YRu₂B₂C has a band gap of 0 eV. It is a metal. AgCNO has a 4.0 eV band gap. CFe₂Si₂Y₂ has a band gap of 0 eV. It is a metal. Consider SiC (α), which has a band gap of 3.0 eV. It takes approximately 7.5 eV to lift an electron across the band gap of dilithium carbonate. Lanthanum sesquicarbide (La₂C₃) has a band gap of 0 eV. It is a metal.